Band gap
- Re: 0 eV
- NbRe: 0 eV